The band-gap energy is 4.05 eV for Mg(SbO3)2, 3.1 eV for Ti0.95Sb0.05O2, 1.8 eV for InSb2S4Cl and 2.47 eV for Cs3Bi1.2Sb0.8Br9.